Table 1. Band gap of some solids
Material	Eg (eV)
OsSbS	1.2
Cs3Bi1.6Sb0.4Br9	2.52
NaSbSe2	1.3
HgSb4S8	1.68